Measured properties

In the laboratory, PtSn4 (Aea2, 298 K) shows a unit cell of a = 6.382 Å, b = 6.419 Å.

In the laboratory, TmMg (Pm-3m) shows a unit cell of a = 3.744 Å, 26.24 Å³ per atom.

According to lab measurements, TlNbOCl4 (Pbca) has a unit cell of a = 12.599 Å, b = 7.919 Å, c = 15.069 Å.

According to lab measurements, C5H9NO3S (P1, 250 K) has a unit cell of a = 5.076 Å, b = 5.858 Å, c = 6.504 Å.

In the laboratory, Sn0.95B0.05O2 (P42/mnm, nanostructure) shows a unit cell of a = 4.757 Å, c = 3.188 Å.

In the laboratory, DyMg (Pm-3m, powder) shows a unit cell of a = 3.759 Å.

According to lab measurements, Na2B5H5O11 (Pna21) has a unit cell of a = 12.015 Å, b = 6.518 Å, c = 11.173 Å, 9.51 Å³ per atom.

In the laboratory, NaInGe2O6 (C2/c, 293 K) shows a unit cell of 12.54 Å³ per atom.